The bandgap in Cu2HgSnS4 amounts to around 0.9 eV.

Hg0.316Cd0.684Se's bandgap is 1.03 eV.

Take the bandgap of HgBr2 to be around 3.6 eV.

KHg2 has no bandgap: it is a metal.

Consider HgEuGeSe4, which has a bandgap of 1.97 eV.

Hg3AsSe4Br has a bandgap of around 2.1 eV.

Cs2Hg3S4 is characterized by a bandgap of around 2.81 eV.

Hg2GeTe4 is a narrow-gap material with a bandgap of 0.4 eV.

Going from KHgAs to CsHgBr3, the bandgap rises from 0.14 eV to 3.0 eV.